Experiments find that Rh2O3 (Pbcn) has a unit cell of a = 7.243 Å, b = 5.169 Å, c = 5.381 Å.

Experiments find that GdInCu2 (Fm-3m) has a unit cell of a = 6.643 Å, 18.32 Å³ per atom.

Experiment gives VO2 (P21/c, monoclinic M1, 100 K) a unit cell of a = 5.739 Å, b = 4.526 Å, c = 5.38 Å.

Experiments find that Sm7BP2O17 (P21/c, 293 K) has a unit cell of 13.24 Å³ per atom.

Experiments find that HgI (I4/mmm) has a unit cell of a = 4.92 Å, c = 11.61 Å, 35.13 Å³ per atom.

Experiment gives Hf6NiSb2 (P-62m, polycrystal) a unit cell of a = 7.64 Å, c = 3.641 Å.

Experiments find that OsF5 (P21/c) has a unit cell of 14.18 Å³ per atom.

Experiments find that C42H24F14N4O4 (P-1, 100 K) has a unit cell of a = 5.581 Å, b = 8.44 Å, c = 20.121 Å.